For NdCuO2, the band gap is 3.14 eV. Nd4Se3O4 has a band gap of 1.87 eV. Nd2SO2 has a wider band gap (4.28 eV) than SrNdCuS3 (1.94 eV). How wide is the band gap in NdSF? It's 2.6 eV. What is the band gap of neodymium monoxide (NdO)? It has none, as it is a metal. The band gap of NGO (NdGaO3) is approximately 3.8 eV. The band gap of NdNiO3 (0.2 eV) is narrower than that of NdZnAsO (1.9 eV). NdOs4As12 has no band gap: it is a metal.